What is the band gap of In0.8Ga1.2HgSe4? It is 1.89 eV. In is a metallic conductor, and has no band gap. The accepted value for the band gap of AgInSnSe₄ is 0.94 eV. It takes 2.84 eV to lift an electron across the band gap of Zn₅In₂S₈. The conduction band of InSe lies about 1.25 eV above its valence band. The band gap of La₄InSbS₉ is 2.07 eV.